Ag4Ge is a metal, with no bandgap.

$E_g$(Ag3CuS2) = 1.05 eV.

AgY has no bandgap: it is a metal.

Ba3In2Ag2Se2O5 is a semiconductor. Its bandgap is 1.44 eV.